The band gap is 2.95 eV for silver aluminum oxide, 0 eV for CeAgSb₂, 1.55 eV for Cs₂FeAgCl₆, 1.72 eV for silver antimony disulfide, 1.4 eV for CuAgZnSnS₄, 2.55 eV for silver aluminum diselenide, 2.44 eV for Cs₂TiAg₂S₄, 1.1 eV for AgTlS₂, 2.2 eV for Cs₂AgF₄ and 1.75 eV for Cs1.96K0.04AgBiBr6.